| Compound | Bandgap (eV) |
|---|---|
| Bi7O5F11 | 4.05 |
| Ba3(VO4)2 | 3.8 |
| CdLa2O2Se2 | 3.3 |
| Ba2MnO2Ag1.86Se2 | 1.18 |
| NiWO4 | 2.97 |
| CrOCl | 2.8 |